Consider AsSBr, which has a band gap of 2.5 eV.

How wide is the band gap in La5As2S9Cl3? It's about 2.87 eV.